By experiment, one obtains for PtSn0.85Sb0.12Bi0.035 (P63/mmc, load 0.245 N) a Vickers hardness of 6.44 GPa.

Measurements on Nb3.24Ge0.76 (Pm-3n, load 0.98 N) yield a Vickers hardness of 9.1 GPa.

Measurements on TaCo2B3 (Pnma) yield a Vickers hardness of 22.4 GPa.

Measurements on Bi2Te2.7Se0.3I0.006 (R-3m, 99.12% dense, load 49.03 N) yield a Vickers hardness of 0.98 GPa.

By experiment, one obtains for B12P2 (R-3m, polycrystal, load 3 N) a Vickers hardness of 35 GPa.

Measurements on PdSbSe (P213, polycrystal, load 0.98 N) yield a Vickers hardness of 4.56 GPa.

By experiment, one obtains for Mg2Si (Fm-3m, polycrystal) a Vickers hardness of 5 GPa.

Measurements on FeB (Pnma) yield a Vickers hardness of 16.2 GPa.

By experiment, one obtains for NbN (Fm-3m) a Vickers hardness of 17 GPa.

Measurements on V17Ge31 (P-4n2, polycrystal) yield a Vickers hardness of 7 GPa.

Measurements on Si2N2O (Cmc21, polycrystal, 100% dense, load 10 N) yield a Vickers hardness of 15.2 GPa.

By experiment, one obtains for TiAg (P4/nmm, polycrystal) a Vickers hardness of 1.27 GPa.

By experiment, one obtains for Mg (P63/mmc, polycrystal, load 0.49 N) a Vickers hardness of 0.314 GPa.

Measurements on VAl3 (I4/mmm) yield a Vickers hardness of 2.52 GPa.

By experiment, one obtains for La2SO2 (P-3m1, polycrystal) a Vickers hardness of 5.39 GPa.

Measurements on TiAl(MoC)2 (P63/mmc, polycrystal, 98.3% dense) yield a Vickers hardness of 5.2 GPa.

By experiment, one obtains for AlFe2B2 (Cmmm, polycrystal, load 1.96 N) a Vickers hardness of 9.5 GPa.

Measurements on La0.5Ho2.5NbO7 (C2221, 96.3% dense) yield a Vickers hardness of 8.7 GPa.

Measurements on ScAl3 (Pm-3m) yield a Vickers hardness of 1.09 GPa.

Measurements on FeCoNiPt (Fm-3m, load 4.903 N) yield a Vickers hardness of 1.84 GPa.

Measurements on LiH (Fm-3m) yield a Vickers hardness of 0.588 GPa.

Measurements on WB2 (P63/mmc, (0001) face) yield a Vickers hardness of 21.3 GPa.

Measurements on Ag2S (P21/c, load 0.98 N) yield a Vickers hardness of 0.226 GPa.

Measurements on CeRh3B (Pm-3m, load 2.9 N) yield a Vickers hardness of 6.5 GPa.

Measurements on Fe1.002Ni0.993Cu0.004Co0.002 (P4/mmm, load 0.245 N) yield a Vickers hardness of 1.96 GPa.

By experiment, one obtains for La3NbO7 (Cmcm, polycrystal, 97.3% dense) a Vickers hardness of 4.1 GPa.

Measurements on Pt0.012Mo0.988 (Im-3m, load 9.81 N, 300 K) yield a Vickers hardness of 3.09 GPa.

Measurements on Ta4AlC3 (P63/mmc, polycrystal) yield a Vickers hardness of 6.1 GPa.

By experiment, one obtains for Co (P63/mmc) a Vickers hardness of 1.02 GPa.

Measurements on B6O (R-3m) yield a Vickers hardness of 38 GPa.

Measurements on MnB4 (P21/c, load 14.7 N) yield a Vickers hardness of 34.6 GPa.

By experiment, one obtains for Ta (Im-3m, polycrystal) a Vickers hardness of 0.843 GPa.